composition, source, unit cell
"Li5SnP3 (Fm-3m, cubic, antifluorite-related with mixed Li/Sn tetrahedral sites, 150 K)", lab-measured, a = 5.954 Å
"C20H16Cl4FeS8Se8 (C2/c, 293 K)", lab-measured, 15.79 Å³ per atom